As measured, Li2ZnSn (Fm-3m) is found to have a unit cell of a = 6.65 Å, 18.38 Å³ per atom.

As measured, HgC2S2N2 (C2/m) is found to have a unit cell of 20.12 Å³ per atom.

As measured, C8H20GeI4N2O2 (P21/m, 150 K) is found to have a unit cell of 12.49 Å³ per atom.

As measured, C15H22O3 (P1, 123 K) is found to have a unit cell of 8.65 Å³ per atom.

DyNiIn0.1Sn0.9 (Pnma) was studied experimentally, and its unit cell equals a = 7.115 Å, b = 4.456 Å, c = 7.666 Å.

As measured, SrAl4 (I4/mmm, 293 K) is found to have a unit cell of a = 4.489 Å, c = 11.276 Å.

As measured, Zn11Ni2 (I-43m) is found to have a unit cell of a = 8.921 Å, 13.65 Å³ per atom.

As measured, MnFe2O4 (Fd-3m, cubic spinel) is found to have a unit cell of a = 8.51 Å.

C2S3 (P21/c, 293 K) was studied experimentally, and its unit cell equals 19.03 Å³ per atom.

As measured, ZnCr2O4 (Fd-3m, powder, cubic spinel, 59.3 K) is found to have a unit cell of a = 8.322 Å.

Na0.5Li0.5La0.95Eu0.05MgWO6 (C2/m) was studied experimentally, and its unit cell equals a = 7.813 Å, b = 7.817 Å, c = 7.893 Å.

Gd3Mn2C6 (P63/m) was studied experimentally, and its unit cell equals c = 5.049 Å.